The conduction band of Rb₂CdP₂Se₆ lies 2.58 eV above its valence band. KBiSe₂ (alloy) is known to have an energy gap of 0.84 eV. Cu₂GeSe₃'s energy gap is 0.78 eV. The accepted value for the energy gap of Cu₂BaSiSe₄ is 2.62 eV. What is the energy gap of Li₂In₂SiSe₆? It is 2.54 eV. It takes approximately 2.01 eV to lift an electron across the energy gap of Na0.35K0.65AsSe2. The valence and conduction bands of Cu₃TaSe₄ are separated by approximately 2.35 eV. AgPbBiSe₃ possesses an energy gap of 0.48 eV. The energy gap of Ba2As1.25Bi0.75Se5 (1.37 eV) is narrower than that of GaSe0.7Te0.3 (1.79 eV).